[experimental] La0.33Co4Sb11.6Sn0.4 (Im-3, filled skutterudite, 298 K): unit cell = a = 9.061 Å
[experimental] H10C6N2O (P21/c, 120 K): unit cell = 8.90 Å³ per atom
[experimental] Ba2CaMgAl2F14 (C2/c): unit cell = 12.85 Å³ per atom
[experimental] GaMo3 (Pm-3n, 65 K): unit cell = a = 4.939 Å, 15.06 Å³ per atom
[experimental] MoH14C6N2O4F2 (C2/c, 173 K): unit cell = 9.67 Å³ per atom
[experimental] Rb3Au7 (Cmmm): unit cell = a = 5.585 Å, b = 13.252 Å, c = 7.258 Å, 26.86 Å³ per atom
[experimental] Mo0.8Hf0.2 (Im-3m): unit cell = a = 3.199 Å
[experimental] Nb3Sn (Pm-3n): unit cell = a = 5.303 Å, 18.64 Å³ per atom
[experimental] Zn(SbO3)2 (P42/mnm): unit cell = a = 4.653 Å, c = 9.28 Å
[experimental] BaYMn2O5 (P4/nmm): unit cell = a = 5.547 Å, c = 7.65 Å, 13.08 Å³ per atom
[experimental] NaAl11O17 (P63/mmc): unit cell = a = 5.596 Å, c = 22.526 Å, 10.53 Å³ per atom
[experimental] TiClO (Pmmn, powder, 295 K): unit cell = b = 3.776 Å
[experimental] Tb2Ru3Ge5 (Ibam): unit cell = a = 9.77 Å, b = 12.35 Å, c = 5.72 Å
[experimental] Na4HgP2 (R-3m): unit cell = a = 5.008 Å
[experimental] C6H12 (P21/c, 110 K): unit cell = a = 5.393 Å
[experimental] Ba3NaIr2O9 (P63/mmc): unit cell = a = 5.866 Å, c = 14.596 Å, 14.50 Å³ per atom
[experimental] CeZnPt (Pnma, polycrystal): unit cell = a = 7.08 Å, b = 4.364 Å, c = 8.108 Å
[experimental] Nb2PdS5 (C2/m, ceramic, monoclinic layered sulfide, 300 K): unit cell = a = 12.134 Å, b = 3.277 Å, c = 15.023 Å
[experimental] Fe0.95Co0.05Se (P4/nmm): unit cell = a = 3.768 Å, c = 5.515 Å
[experimental] Mg0.7Cu0.3Ti2O5 (Cmcm): unit cell = a = 3.749 Å, b = 9.752 Å, c = 9.983 Å
[experimental] DyBi2ClO4 (P4/mmm): unit cell = a = 3.855 Å, c = 8.893 Å, 16.52 Å³ per atom
[experimental] C6H2ON2Br2 (P212121, 200 K): unit cell = a = 4.098 Å, b = 6.553 Å, c = 26.857 Å, 13.87 Å³ per atom
[experimental] PbS0.55Se0.45 (Fm-3m): unit cell = a = 6.021 Å
[experimental] Ba2Fe2S2OF2 (I4/mmm): unit cell = a = 4.124 Å, c = 19.088 Å, 18.03 Å³ per atom
[experimental] Ba2B10O17 (P-1, 296 K): unit cell = 10.64 Å³ per atom
[experimental] Pr2ReO5 (I4/m, tetragonal, eclipsed Re2O8 dimers, 300 K): unit cell = a = 8.841 Å, c = 5.915 Å
[experimental] NaPH5C2SN3O4 (P-1): unit cell = 12.25 Å³ per atom
[experimental] BaUTe4 (C2/m, 100 K): unit cell = b = 6.304 Å
[experimental] Cu1.83Mn0.40Fe0.77BO5 (P21/c, monoclinic ludwigite, 300 K): unit cell = a = 3.133 Å, b = 12.026 Å, c = 9.487 Å
[experimental] ZrSe0.90 (P-6m2): unit cell = a = 3.551 Å, c = 3.615 Å
[experimental] Bi7Te3 (R-3m, powder): unit cell = c = 119.04 Å
[experimental] K6Tl2Sb3 (C2/c): unit cell = 36.89 Å³ per atom